Cu1.97Zn0.98Ge0.09Si0.93Se4 is a semiconductor with a forbidden gap of 2.04 eV.

Cs3Cu2I5 (E_g = 3.8 eV) is a wide-gap material.

Cu2EuGeS4's forbidden gap is around 2.32 eV.

CuNbN2 is a semiconductor with a forbidden gap of 1.3 eV.

Cu3NbS3.4Se0.6 is a semiconductor. Its forbidden gap is approximately 2.44 eV.

E_g(Cu2ZnSn0.3Ge0.7S4) = 1.98 eV.